Gd₄GaSbS₉ (E_g = 2.41 eV) is a semiconductor. Zn0.5Mg0.5Ga2O4 is a wide-gap material whose band gap is 4.75 eV. Consider CuGaS0.5Se1.5, which has a band gap of 1.87 eV. GaP0.5As0.5 is a semiconductor whose band gap is approximately 2.03 eV. What is the band gap of GaLa₃? It has none, as it is a metal. With a band gap of 0.58 eV, In0.7Ga0.3As is a semiconductor. Ni₃Ga is a metallic conductor, and has no band gap. For In0.93Ga0.07As, the band gap is about 0.48 eV. The band gap in AgGaSiSe₄ amounts to 2.63 eV. What is the band gap of thallium gallium selenide (TlGaSe₂)? It is 1.93 eV.